Take the bandgap of SrCrO₄ to be about 2.44 eV. The conduction band of Sr0.95La0.05TiO3 lies 3.02 eV above its valence band. For Sr₂ZnCu₂(SO)₂, $E_g$ = 2.7 eV. Consider SrSe, which has a bandgap of 3.81 eV. It takes 1.54 eV to lift an electron across the bandgap of SrCdSnSe₄. SrCd₂P₂ exhibits a bandgap of about 1.29 eV.